Table 8. Bandgap of some solids
Material	$E_g$ (eV)
RbPb2Br5	3.51
Cs2NaLu0.995Ce0.005Br6	6.46